The band gap of YVO3 (1.7 eV) is narrower than that of Cu3V2O8 (2.0 eV).